Values from experiment

| composition | value [Y fraction x on the Tb site], experimental |
|---|---|
| Tb(MnSi)2 (I4/mmm, polycrystal): Approximate Y fraction x in Tb1-xYxMn2Si2 at which the Curie temperature of the Tb sublattice (first-order onset of Tb order, with a spontaneous magnetization) reaches zero. That temperature falls linearly as Y replaces Tb; at higher x only the Mn moments order, antiferromagnetically | 0.4 |